Reported measurements

H3C3N2 (C2/c, 93 K) by measurement -> unit cell 10.1 Å³ per atom
K2TiSi3O9 (P63/m) by measurement -> unit cell a = 6.78 Å, c = 9.93 Å, 13.2 Å³ per atom
K2CaNiN6O12 (Fm-3) by measurement -> unit cell a = 10.34 Å, 12.6 Å³ per atom
C4HClN2S2 (P21/c, 5-layer polytype, 100 K) by measurement -> unit cell a = 7.52 Å, b = 11.28 Å, c = 8.14 Å